| Crystal | Eg (eV) |
|---|---|
| V₃Pd | 0 |
| P₂Pd₃S₈ | 2.12 |
| TmSbPd | 0.09 |
| ScPdGe | 0 |
| Li₂PdO₃ | 2.29 |
| FePd₃ | 0 |